Experimental results

By experiment, one obtains for ScPd3 (Pm-3m) a unit cell of a = 3.98 Å, 15.8 Å³ per atom.